Indium monophosphide possesses a band gap of about 1.35 eV. The band gap of InHg is 0 eV, as it is metallic.